Task: give the experimental result for MoWTe4 (Pmn21, 300 K).
Answer: unit cell c = 13.946 Å

Task: give the experimental result for Bi0.637Ba0.343La0.01Na0.01Fe0.637Ti0.363O3 (R3c, rhombohedral perovskite, hexagonal setting, 300 K).
Answer: unit cell a = 5.696 Å, c = 13.979 Å

Q: What unit cell has been measured for Pb0.98Cd0.02Te (Fm-3m)?
A: a = 6.447 Å.

Q: What unit cell has been measured for YbInAu2 (Fm-3m)?
A: a = 6.86 Å, 20.18 Å³ per atom.